CrAs
Forbidden gap: 0 eV

Zn3As2
Forbidden gap: 0.93 eV

AgAsS2
Forbidden gap: 2.08 eV

Ga0.5In0.5As
Forbidden gap: 0.72 eV

Th3As4
Forbidden gap: 0.43 eV

Ag3AsO4
Forbidden gap: 1.55 eV